Ce3PtIn11 is a metallic conductor, and has no band gap. Ba3In2Ag2Se2O5 is known to have a band gap of 1.44 eV.